| Material | Band gap (eV) |
|---|---|
| CdSiO3 | 5.1 |
| CdIn2S4 | 2.28 |
| Cd12Ge17B8O58 | 4.27 |
| Cu2CdSiS4 | 2.45 |